The conduction band of ZnRh2O4 lies 2.2 eV above its valence band.

Zn2PN3's band gap is 3.7 eV.